Measured properties

composition, source, value [x 10^-5]
"SiC (P63mc, 4-layer polytype, film): relative lattice mismatch (contraction positive) of a 4H-SiC epilayer with 2.2e19 N atoms per cm3 against its p-type 4H-SiC substrate", measured, 8.8